The band gap of CdO is around 0.84 eV.

Consider Sr2CdGe2OS6, which has a band gap of around 3.13 eV.

The valence and conduction bands of NiO are separated by 3.85 eV.

The band gap of Sb4Br2O5 is 3.4 eV.